Measured properties

Mn3Si0.2P0.8 (I-4) | measured | unit cell a = 9.183 Å, c = 4.607 Å
K2CuP2O7 (P-421m, 100 K) | measured | unit cell a = 8.056 Å, c = 5.46 Å, 14.76 Å³ per atom
FeMnCrAl (Fm-3m) | measured | unit cell a = 5.815 Å
Y0.7Er0.3Fe2 (Fd-3m, cubic C15 Laves phase, 300 K) | measured | unit cell a = 7.334 Å